Ca₂GdSbO₆ has a 4.7 eV energy gap.

Cs₃Sb₂I₉ is characterized by an energy gap of 2.04 eV.

The energy gap of CrSb is 0 eV, as it is metallic.

For Sr₂Sb₂S₃O₂, the energy gap is 2.44 eV.